Laboratory data

Mg0.8Fe0.2O (Fm-3m, rocksalt, 291 K) by measurement -> unit cell a = 4.234 Å
VCo2Sn (Fm-3m) by measurement -> unit cell a = 5.98 Å, 13.37 Å³ per atom